Values from experiment

composition	value (experimental) [meV]
GaAs (F-43m): Binding energy of the dilute Be acceptor in GaAs (level above the valence-band top)	28.5
LiV2O4 (Fd-3m, film): Maximum Arrhenius activation energy of the resistivity (approximate) of a LiV2O4 (001) film made insulating and charge-ordered by biaxial epitaxial strain, not uniaxial stress: 1.3% compressed along [001] and 2.2% stretched in plane. The relaxed film is metallic	50
WS2 (P63/mmc, film, 1 layer): Depth of the upper of the two empty in-gap levels of a single neutral S vacancy in monolayer WS2, below the conduction band minimum (positive = below the CBM; ±5 meV; measured gap of the sheet 2.5 eV)	522
Si (Fd-3m, 4.2 K): Valley-orbit splitting of the isolated As donor in Si: energy of the 1s(E) level above the 1s(A1) ground state (positive = 1s(E) lies higher, nearer the conduction band), at about 3e15 As per cm3	22.44
Cr2WO6 (P42/mnm, powder): Heisenberg exchange constant j between nearest Cr spins (S = 3/2) in the two planes of one bilayer, about 3.6 Å apart, fitted to the measured susceptibility; positive means ferromagnetic	0.12
CdTe (F-43m): Binding (ionisation) energy of the isolated shallow iodine donor on a Te site in CdTe, i.e. depth of its level below the conduction-band minimum (positive = inside the gap), dilute doping, low temperature	15
Ga2O3 (C2/m, film): Activation energy of the shallow donor in Ge-doped beta-Ga2O3 (depth of its level below the conduction band edge), at a donor concentration of 4.98e17 cm-3	19
CdTe (F-43m): Ionisation energy of the Li acceptor (Li on a Cd site) in CdTe: depth of its level above the valence-band maximum, at dilute doping	57.8
InP (F-43m): Ionisation energy of the shallow Sn donor in InP, i.e. depth of its level below the conduction-band edge, in the dilute limit. Approximate value, quoted jointly for the Si, S, Sn and Ge donors. It is for Sn acting as a donor (In site), not for Sn on the P site	7.65
C (P63/mmc, film, 5 layers, 30 K): Fermi level minus Dirac-point energy in graphene whose top layer has 1.1 at.% N, about 90% of it substitutional; positive means electron doping, and the undoped sample gives 0 (a band shift, not a gap: no gap opening was seen)	490
ZnTe (P63mc, nanostructure, 295 K): Band gap of wurtzite ZnTe minus that of zinc-blende ZnTe at room temperature. Positive means wurtzite's gap (2.297 eV) is the wider, so the gap narrows by this amount on going from wurtzite to zinc blende	37
GaAs (F-43m): Binding (ionisation) energy of the Hg acceptor in GaAs: depth of its level above the valence-band maximum, dilute limit	52
CrPS4 (C2/m, powder, 2 K): Intralayer exchange constant J3 between Cr atoms of neighbouring chains (along a), in H = sum of J Si.Sj with S = 3/2; negative is ferromagnetic	-0.51
Cu (Fm-3m, film, (111) face): Saturated work function of epitaxial Cu(111) films on Pd(111), from just under 2.5 monolayers (about 0.5 nm) up to 1.0 nm thick, minus that of the bare Pd(111) substrate (negative means lower than bare Pd). It is a small rise from the minimum of -725 meV at 2.0 monolayers	-690
Ga2O3 (C2/m, film): Activation (binding) energy of the shallow Hf donor in Hf-doped homoepitaxial beta-Ga2O3 films, from electrical transport; positive means below the conduction-band minimum (Hf amount not stated)	41.8
CdSe (P63mc, film): Activation energy for thermal quenching, above about 120 K, of the photoluminescence band attributed to the Se vacancy (0.45 eV below the band gap)	162.3
GaN (F-43m, film): Hole binding energy of the Mg acceptor (Mg on the Ga site) in zinc-blende GaN, i.e. the acceptor level's height above the valence band maximum (positive = inside the gap), at dilute doping; uncertainty 1 meV	236
GaAs (F-43m, 4.2 K): Photon energy of the middle one of three zero-phonon photoluminescence lines of W centres in GaAs, a weaker line assigned to an internal d-d transition between W states inside the band gap (not a level measured from a band edge)	702
GaAs (F-43m): Depth of the As vacancy's (+/0) ionisation level below the conduction-band minimum (positive = below the edge); the vacancy may be isolated or part of a complex	140
InP (F-43m): Photon energy of the sub-gap internal d-d excitation 4A2(F) to 4T1(F) of dilute Co2+ (d7) on the In site in InP; a crystal-field splitting, not a band gap	785.8
ZrSe2 (P-3m1): Energy of the valence-band top at the A point relative to the Fermi level (negative = below it) in ZrSe2 with a nominal 10% of the Zr replaced by Ti, against -980 meV undoped; the conduction-band bottom at L is occupied, and this is not the band gap itself	-700
FeSb2 (Pnnm): Increase of the larger transport gap (assigned to valence-to-conduction band; rho ~ exp(gap/2kT) above 50 K) on applying 1.8 GPa of hydrostatic pressure (not biaxial strain), from 30 meV at 0 GPa to 40 meV; positive means the gap widens on compression	10
Si (Fd-3m): Energy of the 1s(A1) ground state of an isolated substitutional Sb donor in Si relative to the conduction-band minimum (negative = below the band edge), dilute limit	-42.74
Si (Fd-3m): Ionisation energy of an isolated substitutional Sb donor in Si: depth of the 1s(A1) ground state below the conduction-band minimum (positive = bound), dilute limit	42.8